Table 7. Gap of some solids
Material	E_g (eV)
Ti0.96Cu0.04O2	3.06
CuH3C4IN	2.28
La5Cu6.33O4S7	2.0
Cu3SbSe4	0.31